composition & method & unit cell \\
\hline
As3Pb5ClO9 (P63) & experiment & a = 10.28 Å, c = 7 Å, 17.80 Å³ per atom \\
H9C5N3 (P212121, 120 K) & experiment & a = 5.892 Å, b = 8.48 Å, c = 11.509 Å, 8.46 Å³ per atom \\
HoIn (Pm-3m) & experiment & a = 3.774 Å, 26.88 Å³ per atom \\
CeBe13 (Fm-3c, 100 K) & experiment & a = 10.376 Å, 9.97 Å³ per atom \\
V3S4 (P63/m, 295 K) & experiment & a = 9.118 Å, c = 3.304 Å, 16.99 Å³ per atom \\
Cs5Mo8PH6O32 (Cmcm, 293 K) & experiment & a = 8.815 Å, b = 23.103 Å, c = 16.068 Å, 15.73 Å³ per atom \\
CsCdCl3 (P63/mmc) & experiment & a = 7.418 Å, c = 18.39 Å, 29.21 Å³ per atom \\
SrCuP (P63/mmc) & experiment & a = 4.146 Å, c = 8.376 Å \\
Pb2Pd (I4/mcm) & experiment & a = 6.859 Å, c = 5.838 Å \\
Ta2Cr3Ga (P63/mmc) & experiment & c = 8.151 Å \\
K2FeF5 (Pbam) & experiment & a = 7.359 Å, b = 23.09 Å, c = 5.705 Å, 15.15 Å³ per atom \\
NiGeP2 (Im-3) & experiment & a = 7.904 Å \\
NdMg2 (Fd-3m, powder, 4 K) & experiment & a = 8.663 Å \\
C11H7 (P-1, 293 K) & experiment & 11.02 Å³ per atom \\
C15H16Cl2HgN4O (P-1, 293 K) & experiment & 11.52 Å³ per atom \\
C6H13ONCl2 (P-1, 120 K) & experiment & 9.54 Å³ per atom \\
Cs2Pb(ICl)2 (I4/mmm) & experiment & a = 5.638 Å, c = 18.879 Å \\
C5H5FS (P-1, 296 K) & experiment & 10.82 Å³ per atom \\
Sr4Bi3 (I-43d) & experiment & a = 10.101 Å \\
SiP (Cmc21, 293 K) & experiment & a = 3.526 Å, b = 20.563 Å, c = 13.666 Å \\
MgCo (Fd-3m) & experiment & a = 11.434 Å, 15.57 Å³ per atom \\
Rb2GdGaSi4O12 (C2/c, 293 K) & experiment & 15.41 Å³ per atom \\
SrCuP2O7 (P21/c, 293 K) & experiment & 12.35 Å³ per atom \\
K4Mo5H4Se2O23 (C2, 293 K) & experiment & 14.45 Å³ per atom \\
C4H3N5 (P21/c, 295 K) & experiment & 10.75 Å³ per atom \\
Ni0.75Co0.25Al2O4 (Fd-3m, nanostructure) & experiment & a = 8.052 Å \\
C36H30N4 (P-1, 296 K) & experiment & a = 6.993 Å, b = 9.675 Å, c = 10.909 Å \\
NbC0.93 (Fm-3m) & experiment & a = 4.467 Å \\
SrSiO3 (P21/c) & experiment & a = 7.452 Å, b = 6.066 Å, c = 13.479 Å \\
CaPd2 (Fd-3m, powder) & experiment & a = 7.652 Å \\
SnTe (Fm-3m, rock salt) & experiment & a = 6.321 Å \\
TaCl4 (C2/m) & experiment & a = 11.898 Å, b = 6.775 Å, c = 8.145 Å \\